With a band gap of about 2.49 eV, K3Cu3Th2S7 is a semiconductor.

Th3Al2 has a band gap of 0 eV. It is a metal.

What is the band gap of SeTh? It has none, as it is a metal.

Th is a metallic conductor, and has no band gap.

ThC is a metal (Eg = 0 eV).

What is the band gap of Co3Th7? It has none, as it is a metal.